Some typical values of the forbidden gap are 0 eV for Rh2Ga9, 0.68 eV for GaAs0.2Sb0.8, 0 eV for ThGa4Co and 0 eV for UGa3.